TlMo6S8
Band gap: 0 eV

Pb9Sb22S42
Band gap: 1.48 eV